The band-gap energy is 0.15 eV for HoNiSb, 1.35 eV for holmium manganite (HoMnO3), 0 eV for holmium bismuthide, 4.2 eV for caesium iodate (CsIO3), 2.26 eV for Pb3.0SBr1.2I2.8, 0.9 eV for AuTeI, 2.5 eV for RbAu(IO3)4, 4.37 eV for lithium iodate, 1.0 eV for niobium(V) iodide (NbI5) and 1.38 eV for potassium hexaiodotellurate(IV) (K2TeI6).